SrNb₂V₂O₁₁
Band gap: 2.01 eV

BaNb₂P₂O₁₁
Band gap: 3.55 eV